| formula | value [K], measured |
|---|---|
| Nb3Sn (Pm-3n, polycrystal): Superconducting transition temperature (midpoint of the resistive transition) of Nb3Sn containing 0.9 at% Ga (on Sn sites), raised from 17.8 K in Ga-free filaments made the same way; uncertainty 0.1 K | 18.25 |
| Fe2SiO4 (Fd-3m, powder): Neel temperature (the upper of two antiferromagnetic transitions; the lower is at 6.2 K) of the spinel with all Si of Fe2SiO4 replaced by Ge (Fe2GeO4, x = 1) | 7.9 |
| Zn(CoO2)2 (Fd-3m, film): Approximate temperature up to which ferrimagnetic order persists in ZnCo2O4 with roughly 20-25% Ni (estimated from sputter rates; Ni3+ on octahedral sites, antiparallel to Co); the undoped spinel is only a weak uncompensated antiferromagnet | 100 |
| Al(FeB)2 (Cmmm): Ferromagnetic Curie temperature with Mn on 21% of the Fe sites, down from 275 K without Mn | 220 |